What is the band gap of SnSe0.8Te0.2? It is approximately 0.6 eV. Ge2Sb2Te5 is a semiconductor with a band gap of 0.5 eV. The accepted value for the band gap of Ba2CdTeO6 is 3.3 eV. For Rh2Te, the band gap is zero. Li2TiTeO6 is a wide-gap material with a band gap of 3.67 eV. Ag2Mo3Te3O16 has a 2.85 eV band gap.